Cu2.95SbSe4
Bandgap: 0.29 eV

Cu3SbSe4
Bandgap: 0.31 eV

CeCu3Al2
Bandgap: 0 eV

Rb4CuSb2Cl12
Bandgap: 0.9 eV